Li2In2SiSe6 is a semiconductor whose energy gap is 2.54 eV.

Consider Bi2Pd(SeO3)4, which has an energy gap of 2.06 eV.

The valence and conduction bands of BaSe3 are separated by approximately 1.6 eV.

CuSeTe is a metallic conductor, and has no energy gap.

$E_g$(Cu2CdGeS1.6Se2.4) = 1.61 eV.

It takes 3.06 eV to lift an electron across the energy gap of K2Mg0.5Zn2.5Se4.

Sm4Se3O4 exhibits an energy gap of 1.9 eV.

The energy gap of Tb4O4Se3 is about 1.38 eV.

Gd1.05Sc0.95Se3 is a semiconductor whose energy gap is around 1.2 eV.

The accepted value for the energy gap of BaCuSeF is 3.0 eV.